| Compound | E_g (eV) |
|---|---|
| Pb2NbO2(SeO3)2Cl | 3.67 |
| Nb4Sn | 0 |
| HoNbO4 | 4.93 |
| NbC0.5 | 0 |
| Nb3Se4 | 0 |
| NbNi2Sn | 0 |
| NbS3 (P21/m) | 0.38 |
| NbNi2Al | 0 |
| Nd2SO2 | 4.28 |
| Nd4(GeS4)3 | 2.62 |